The band gap of zirconium dialuminide is 0 eV, as it is metallic.

CeAl3Ni2 has no band gap: it is a metal.

TaNi2Al is a metal, with no band gap.

Cu2MnAl is a metal, with no band gap.